Ga2O3 (C2/m, 1e+17 carriers per cm³, 295 K) by measurement -> electron mobility 153 cm²/(V s)